Task: give the experimental result for VPt (Pmma).
Answer: unit cell c = 4.76 Å

Q: What unit cell has been measured for C3H5Cl5NNb (Pna21, 293 K)?
A: a = 13.627 Å, b = 10.111 Å, c = 7.926 Å.